Forbidden gap
- HgEuSnS4: 2.14 eV
- Li2EuGeS4: 2.54 eV
- EuCu2SnSe4: 1.55 eV
- cesium europium chloride: 2.91 eV